The valence and conduction bands of LiSrAlF₆ are separated by 10.4 eV.

For Li₂SrMn₂N₂, the band gap is zero.

For SrBi₂Ta₂O₉, E_g = 4.0 eV.

SrCaTa₂(NO₂)₂ is a semiconductor. Its band gap is 2.35 eV.

Sr₃Ge₂O₄Se₃ is a semiconductor with a band gap of around 2.96 eV.

For Sr₂SnS₅, E_g = 2.38 eV.

With a band gap of around 2.7 eV, Sr₂ZnMoO₆ is a semiconductor.

The band gap of SrZnSnS₄ is about 2.83 eV.

Sr₂GaSbO₆ is a wide-gap material whose band gap is about 3.83 eV.

Sr₃BiN (E_g = 0.89 eV) is a semiconductor.